BaZr0.8649Rh0.1351O3 (Pm-3m) was studied experimentally, and its unit cell equals a = 4.162 Å. Ag2Te4MoO12 (C2/c, 293 K) was studied experimentally, and its unit cell equals 14.84 Å³ per atom. K2SnCl6 (Fm-3m) was studied experimentally, and its unit cell equals a = 9.96 Å, 27.45 Å³ per atom. As measured, Sm2O2S (P-3m1, powder) is found to have a unit cell of a = 3.893 Å. In4Se3 (Pnnm) was studied experimentally, and its unit cell equals b = 15.296 Å. As measured, LuFeC2 (Amm2, polycrystal) is found to have a unit cell of a = 3.45 Å, b = 4.528 Å, c = 5.965 Å. BaRh2B2 (I4/mmm) was studied experimentally, and its unit cell equals a = 3.915 Å. As measured, Ce16.3Ta0.3Co61.7Cu21.7 (P6/mmm, CaCu5-type hexagonal) is found to have a unit cell of a = 4.95 Å, c = 4.033 Å. As measured, Rb2Li2GeO4 (P-1, powder) is found to have a unit cell of b = 5.754 Å. As measured, NaInO2 (R-3m, rhombohedral delafossite, hexagonal setting) is found to have a unit cell of a = 3.235 Å. C5H5ON3 (Pc, 100 K) was studied experimentally, and its unit cell equals 9.54 Å³ per atom. As measured, CaSO4 (Cmcm, powder, 295 K) is found to have a unit cell of a = 6.996 Å. Ho2H16S3O20 (C2/c, 293 K) was studied experimentally, and its unit cell equals 9.78 Å³ per atom. C12H6I2N (P-1, 293 K) was studied experimentally, and its unit cell equals 13.93 Å³ per atom. As measured, Co20.82Ta2.18B6 (Fm-3m) is found to have a unit cell of a = 10.552 Å. As measured, AsS (P21/c, 293 K) is found to have a unit cell of 25.11 Å³ per atom. YbB2 (P6/mmm) was studied experimentally, and its unit cell equals a = 3.25 Å, c = 3.732 Å, 11.38 Å³ per atom. As measured, Nb6.333Fe6.667 (R-3m) is found to have a unit cell of a = 4.926 Å, c = 26.8 Å. As measured, Al2W (P6222) is found to have a unit cell of a = 4.742 Å, c = 6.606 Å. As measured, In6Se7 (P21/m) is found to have a unit cell of a = 9.433 Å. VS2 (P-3m1, nanostructure) was studied experimentally, and its unit cell equals c = 5.77 Å. As measured, H9C5N3Cl2 (P21/c, 296 K) is found to have a unit cell of 10.50 Å³ per atom. As measured, NaSbSe2 (Fm-3m) is found to have a unit cell of a = 5.966 Å. Ce4In21Pd10 (C2/m) was studied experimentally, and its unit cell equals 21.08 Å³ per atom. U(BO3)2 (C2/c) was studied experimentally, and its unit cell equals a = 12.504 Å, b = 4.183 Å, c = 10.453 Å. As measured, Y3Pd (Pnma, powder) is found to have a unit cell of a = 7.061 Å, b = 9.729 Å, c = 6.443 Å. Cu2ZrS3 (P31c) was studied experimentally, and its unit cell equals a = 6.475 Å, c = 12.164 Å. Mn3Cu0.5Pd0.5N0.92 (Pm-3m, 10 K) was studied experimentally, and its unit cell equals a = 3.953 Å. BiSbTe3 (R-3m) was studied experimentally, and its unit cell equals a = 4.329 Å, c = 30.438 Å. As measured, Sr3YbRhO6 (R-3c, powder) is found to have a unit cell of a = 9.739 Å, c = 11.25 Å. As measured, Au0.87Co0.13 (Fm-3m, nanostructure) is found to have a unit cell of a = 4.033 Å. As measured, SrAlSi (P6/mmm) is found to have a unit cell of c = 4.742 Å.